Gap
- Ti2Nb: 0 eV
- Sr2TiO3F2: 3.36 eV